Take the band gap of Ni3(PO4)2 to be around 4.74 eV.

What is the band gap of CuP2? It is approximately 1.55 eV.